GeS0.39Se0.61 has a band gap of 1.33 eV. Take the band gap of GeV₄S₈ (F-43m) to be approximately 0.3 eV. The accepted value for the band gap of Li₂In₂GeSe₆ is 2.3 eV. Ba₃GeO is a semiconductor. Its band gap is about 0.58 eV.